Some typical values of the bandgap are 2.5 eV for NiC2(SN)2, 0 eV for Y3Ni, 0 eV for Cu0.75Ni0.25, 0 eV for Cu0.8Ni0.2, 0 eV for VNi2Al and 0 eV for CeNi2Ge2.